SnS
Band gap: 1.08 eV

HfS0.51Se1.49
Band gap: 1.35 eV

Li4P2S6
Band gap: 3.74 eV

HfS0.4Se1.6
Band gap: 1.35 eV

PdSSe
Band gap: 0.65 eV

Ag2PbSiS4
Band gap: 1.87 eV

CsYbZnS3
Band gap: 2.61 eV

BaSr2Sc2Cu2S2O5
Band gap: 3.21 eV

KLaGeS4
Band gap: 3.4 eV

BaHf0.176Zr0.824S3
Band gap: 1.88 eV